According to lab measurements, EuMg4 (P63/mmc) has a unit cell of a = 10.42 Å, c = 28.05 Å, 29.3 Å³ per atom.

According to lab measurements, LaCoPO (P4/nmm, powder, 295 K) has a unit cell of a = 3.97 Å, c = 8.37 Å.

In the laboratory, CoIN2O2 (Pnma) shows a unit cell of a = 10.58 Å, b = 3.86 Å, c = 12.66 Å, 21.5 Å³ per atom.

In the laboratory, Pb2CCl2O3 (P4/mbm) shows a unit cell of a = 8.14 Å, c = 8.86 Å, 18.3 Å³ per atom.